Table 8. Band gap of some solids
Material	E_g (eV)
Cd0.95Be0.05Te	1.64
silver gallium telluride (AgGaTe2)	1.32
Tl2GeTe5	0.17
GaSe0.32Te0.68	1.77
RuSbTe	0.5
Cu0.2Ag0.8InTe2	0.93
Pd1.25Te2	0
cadmium tellurite (CdTeO3)	3.9
Cd0.908Zn0.092Te	1.56
ZnS0.5Te0.5	2.36